Table 8. Energy gap of some solids
Material	Eg (eV)
ZnYb₂S₄	2.5
YbIn₅Co	0
YbB₆	0.3
YbAgGe	0
YbTe	1.8
Zn0.1Cd0.9Te0.1S0.9	2.16